Na0.35K0.65AsSe2 is known to have a band gap of about 2.01 eV.

The band gap of CdTl₂Se₄ (0.84 eV) is narrower than that of Ag₂In₂SiSe₆ (1.68 eV).

Fe₃Se₄ has no band gap: it is a metal.

The valence and conduction bands of Na₂ZnGe₂Se₆ are separated by 2.36 eV.

Take the band gap of K₃AgSn₃Se₈ to be 1.8 eV.

The accepted value for the band gap of GeS0.63Se0.37 is 1.42 eV.

The band gap in TlGaSe₂ amounts to about 1.93 eV.

Li₅AlSe₄ ($E_g$ = 3.65 eV) is a wide-gap material.

Tl₂SiSe₃ ($E_g$ = 2.1 eV) is a semiconductor.